[measured] K5CuAs2 (P63/mmc): unit cell = c = 18.771 Å
[measured] PrCuAs2 (P4/nmm, powder, ZrCuSi2 type, 10 K): unit cell = a = 3.981 Å, c = 10.065 Å
[measured] Tl9GdTe6 (I4/m, powder, 295 K): unit cell = a = 8.87 Å, c = 13.066 Å
[measured] Zr (P6/mmm): unit cell = a = 5.04 Å, c = 3.132 Å
[measured] CoV2O6 (P-1, powder, 2 K): unit cell = b = 7.172 Å
[measured] KNbO3 (Amm2, ceramic, orthorhombic perovskite, 300 K): unit cell = a = 3.973 Å
[measured] SmAl7Au3 (R-3c): unit cell = a = 8.056 Å, c = 20.974 Å, 17.86 Å³ per atom
[measured] Cs2AgInCl6 (Fm-3m, powder, cubic double perovskite (elpasolite)): unit cell = a = 10.481 Å
[measured] LaBN2 (P-1): unit cell = 12.64 Å³ per atom
[measured] NaNp3F13 (P63/mmc): unit cell = a = 8.022 Å, c = 16.513 Å, 13.53 Å³ per atom
[measured] PbSe0.262S0.738 (Fm-3m): unit cell = a = 5.981 Å
[measured] Zn4B6O13 (I-43m, 280 K): unit cell = a = 7.476 Å, 9.08 Å³ per atom